Measured properties

GaSb (F-43m, at 298 K, from ultrasonic wave velocities) by measurement -> elastic constant C11 88.4 GPa
BaTiO3 (P4mm) by measurement -> elastic constant C11 275 GPa
CrCoNi (Fm-3m) by measurement -> elastic constant C11 249 GPa
Y (P63/mmc) by measurement -> elastic constant C11 78 GPa
RbNiCl3 (P63/mmc, 295 K) by measurement -> elastic constant C11 37.1 GPa
TeO2 (P41212, 0 K) by measurement -> elastic constant C11 59.5 GPa
TlCdF3 (Pm-3m) by measurement -> elastic constant C11 102.8 GPa
Ta0.6W0.4 (Im-3m, 298 K) by measurement -> elastic constant C11 352.7 GPa